TlBiP2Se6 is a semiconductor whose band gap is around 1.23 eV.

For potassium pentadecaphosphide, the band gap is approximately 1.8 eV.